Ce2Zn17 is a metallic conductor, and has no bandgap.

CeSb2 is metallic, so its bandgap is 0 eV.

The bandgap of CeCo2Si2 is 0 eV, as it is metallic.

CeNbO4 is a wide-gap material. Its bandgap is 3.25 eV.

Ce3Sn is a metal, with no bandgap.

CeNiGe2 is a metal, with no bandgap.